BaZr0.9999Bi0.0001O3 is characterized by a band gap of around 4.9 eV.

Cs2BiAgCl6 has a band gap of 2.77 eV.

BiRhO3 and Ba2As1.25Bi0.75Se5 have band gaps of 1.3 and 1.37 eV, respectively.

BiMn2O5 and CuBiSCl2 have band gaps of 1.2 and 1.44 eV, respectively.

The band gap of Al2Ag2Bi2S3Cl8 is 2.2 eV.

How wide is the band gap in Sr3BiN? It's about 0.89 eV.

Bi2Rb has no band gap: it is a metal.

The accepted value for the band gap of GeBi4Te7 is 0.21 eV.